Cu2EuGeS4 possesses a band gap of approximately 2.32 eV. With a band gap of 0.9 eV, GeP is a semiconductor. How wide is the band gap in Ag2GeO3? It's about 1.8 eV. For Mn3Ge, the band gap is zero.